AgGaGe2Se6 (E_g = 2.15 eV) is a semiconductor. Pb0.91Ge0.09Se's band gap is around 0.28 eV. GeS is known to have a band gap of 1.65 eV. La3Ge2S8I is a wide-gap material whose band gap is around 3.1 eV. The band gap of GeSe2 is around 2.5 eV. With a band gap of about 0.15 eV, RuGe is a narrow-gap material. ZnGa2GeN4 is a wide-gap material whose band gap is 3.02 eV. The band gap of CaPd2Ge2 is 0 eV, as it is metallic. E_g(EuCdGeSe4) = 2.25 eV. HfGe is a metal, with no band gap.